Bi₅O₇I is known to have a band gap of about 2.59 eV. What is the band gap of Cs2SnI0.43Cl5.57? It is 3.32 eV. Going from NbI₅ to BiOBr0.625I0.375, the band gap rises from 1.0 eV to 1.84 eV. Te₂I is known to have a band gap of around 0.69 eV. K₂PtI₆ possesses a band gap of about 1.36 eV.